{"formula": "KNO3 (Pnma, powder, at 589 nm, greatest principal value)", "source": "experimental", "refractive index": 1.5}
{"formula": "CaWO4 (I41/a, powder, at 589 nm, along c)", "source": "experimental", "refractive index": 1.9}
{"formula": "Sr3Al2(OH)12 (Ia-3d, powder, at 589 nm)", "source": "experimental", "refractive index": 1.6}
{"formula": "Mn3B2O6 (Pnnm, at 589 nm, least principal value)", "source": "experimental", "refractive index": 1.8}